How wide is the band gap in Cu1.95Zn1.1Sn0.96Se4? It's 1.01 eV.

Bi1.5Sb0.5Te1.7Se1.3 is a narrow-gap material whose band gap is around 0.24 eV.

In4SnSe4 is known to have a band gap of about 1.6 eV.

K2Cd(SeO3)2 exhibits a band gap of around 4.77 eV.

Nb3Se4 has a band gap of 0 eV. It is a metal.

For NbCu3Se4, the band gap is 2.14 eV.

Ba2MnO2Ag1.86Se2's band gap is 1.18 eV.

It takes 1.77 eV to lift an electron across the band gap of BaCdGeSe4.

$E_g$(Cu2GeS2.4Se0.6) = 1.57 eV.

The valence and conduction bands of lead(II) selenide (PbSe) are separated by 0.27 eV.